Table 5. Gap of some solids
Material	Eg (eV)
SbSI	1.84
Sb0.4Bi0.6SeI	1.34
NaSbTe2	0.47
Na2KSb	1.0